Table 7. Band gap of some solids
Material	$E_g$ (eV)
AgBi(PS3)2	1.7
Cu6PS5Cl	2.22
In3As2P	0.7
KPAuSe3	1.93
OsP2	1.2
Cd2P2Se6	2.28